NbSi2 (P6222, 295 K) by measurement -> resistivity 50 μΩ cm
CePdAl3 (I4mm, along c, 300 K) by measurement -> resistivity 35 μΩ cm
LaCrSb3 (Pbcm, along c, 300 K) by measurement -> resistivity 85 μΩ cm
Ir0.97Te2 (Pa-3, 300 K) by measurement -> resistivity 510 μΩ cm
NaAlSi (P4/nmm, anti-PbFCl type, tetragonal, in the basal plane, 300 K) by measurement -> resistivity 900 μΩ cm
Ti2Al1.04N0.98 (P63/mmc, 300 K) by measurement -> resistivity 25 μΩ cm
Pa (I4/mmm, 295 K) by measurement -> resistivity 19 μΩ cm
UCu5 (F-43m, polycrystal, 295 K) by measurement -> resistivity 268 μΩ cm
CoGe (P213, 300 K) by measurement -> resistivity 120 μΩ cm
NaBa (Fd-3m, 293 K) by measurement -> resistivity 50 μΩ cm
LaFeAsO (P4/nmm, along c, 285 K) by measurement -> resistivity 121000 μΩ cm
PdTe2 (P-3m1, CdI2-type, in the basal plane, 300 K) by measurement -> resistivity 70 μΩ cm